| Compound | E_g (eV) |
|---|---|
| lithium thiogermanate (Li4GeS4) | 4.13 |
| Cu3LiSn2O6 | 2.2 |
| Li2HfTeO6 | 3.98 |
| Li2CoSnS4 | 2.42 |